[measured] YCo2Ge2 (I4/mmm, by magnetisation, on a single crystal): magnetic order = none
[measured] AgDySi (P-62m, with k = (0.331, 0.331, 0), by neutron diffraction, on a polycrystal, at low temperature): magnetic order = antiferromagnetic
[measured] CaCu3Ti4O12 (Im-3, cubic A-site-ordered perovskite): magnetic order = antiferromagnetic
[measured] Na8Cu5O10 (Cm, with collinear moments whose size is modulated incommensurately, at 1.4 K, by neutron diffraction, on a powder): magnetic order = antiferromagnetic
[measured] Cu4Ho3Si4 (Immm, at 1.5 K, by neutron diffraction, on a powder): magnetic order = antiferromagnetic
[measured] CrAsRh (P-62m, noncollinear, with k = (1/3, 1/3, 1/2), at 3.5 K, by neutron diffraction, on a powder): magnetic order = antiferromagnetic
[measured] YCo9Si4 (I4/mcm, at 2 K, by magnetisation measurements, on a polycrystal): magnetic order = ferromagnetic
[measured] MnCuAs (P4/nmm, of the Mn moments, with the cell's two Mn atoms antiparallel, by neutron diffraction, on a 500 nm film, for Mn): magnetic order = antiferromagnetic